composition, source, unit cell
BAs (F-43m), measured, a = 4.78 Å
"Fe3O4 (Fd-3m, 293 K)", measured, "a = 8.4 Å, 10.6 Å³ per atom"
"Sr1.5La0.5RhO4 (P21/c, monoclinic distorted K2NiF4-type)", measured, "a = 6.92 Å, b = 5.52 Å, c = 12.68 Å"
"Zr3Ni3Sb4 (I-43d, powder)", measured, a = 9.07 Å
"C5HFOS (P21/c, 100 K)", measured, 12.9 Å³ per atom
SmCuS2 (P21/c), measured, "a = 6.47 Å, b = 7.11 Å, c = 6.78 Å"
"CuH6C4N3 (Iba2, 293 K)", measured, "a = 8.04 Å, b = 11.53 Å, c = 17.35 Å, 9.6 Å³ per atom"
Mo3Ir (Pm-3n), measured, a = 4.97 Å
NiSb2 (Pnnm), measured, "a = 5.18 Å, b = 6.32 Å, c = 3.48 Å, 19.0 Å³ per atom"
RbHfAgTe3 (P21/m), measured, 31.5 Å³ per atom
"Hg2GeSe4 (I-4, 150 K)", measured, "a = 5.67 Å, c = 11.25 Å, 25.9 Å³ per atom"
CeCO3F (P-62c), measured, "a = 7.12 Å, c = 9.76 Å, 11.9 Å³ per atom"